Tl₄GeS₄ is a semiconductor whose band gap is 2.1 eV. What is the band gap of thallium gallium diselenide? It is approximately 1.93 eV. How wide is the band gap in thallium indium sulfide (TlInS₂)? It's 2.2 eV. Ti₆Sn₅ has a band gap of 0 eV. It is a metal.